Forbidden gap
- Cu2EuGeS4: 2.32 eV
- GaS: 2.5 eV
- Tl3SbS3: 1.8 eV
- NiC2(SN)2: 2.5 eV
- ThPS: 0 eV
- Tl6SI4: 2.04 eV